$E_g$(CaGdAlO4) = 4.5 eV.

Gd is a metal ($E_g$ = 0 eV).

CsHgGdSe3 possesses a bandgap of 2.54 eV.

Gd4Sb3 is a metallic conductor, and has no bandgap.

Gd3WO6Cl3 is characterized by a bandgap of about 3.65 eV.

Take the bandgap of GaP to be 2.26 eV.